The band gap in NbS₃ (P21/m) amounts to approximately 0.38 eV. Ag₂PbSiS₄ is a semiconductor whose band gap is 1.87 eV. Diarsenic trisulfide (E_g = 2.5 eV) is a semiconductor. The valence and conduction bands of CdDy₂S₄ are separated by around 2.5 eV. Gadolinium(III) sulfide (Gd₂S₃) possesses a band gap of approximately 2.55 eV. Na₈Eu₂(Ge₂S₆)₂ has a band gap of around 2.15 eV. The accepted value for the band gap of LaSO is 2.56 eV. The conduction band of CdIn₂Se₂S₂ lies around 1.95 eV above its valence band. With a band gap of approximately 1.64 eV, Mo₆S₃Br₆ is a semiconductor. The band gap in Ba₂BiInS₅ amounts to around 1.55 eV.